Ba₂ScSbO₆
Band gap: 4.2 eV

BaAlBO₃F₂
Band gap: 7.52 eV

Cu₂BaSnSe₃S
Band gap: 1.55 eV

BaZr0.84Fe0.16O3
Band gap: 3.0 eV

barium monosulfide (BaS)
Band gap: 3.8 eV

barium monoselenide (BaSe)
Band gap: 3.7 eV

Ba₃Ir₄Ge₁₆
Band gap: 0 eV

BaFe₂S₃
Band gap: 0.16 eV

Ba0.75Sr1.25ZnWO6
Band gap: 3.58 eV

BaSrInO₃F
Band gap: 4.08 eV